Band gap
- Mg3Sb2: 0.82 eV
- MgNi3C: 0 eV
- Cd0.56Mg0.44Se: 2.7 eV
- MgGeP2: 2.0 eV
- Cd3Mg: 0 eV
- CsMgI3: 4.8 eV